CsPbBr1.2Cl1.8 has a wider band gap (2.65 eV) than RhTeCl (0.7 eV).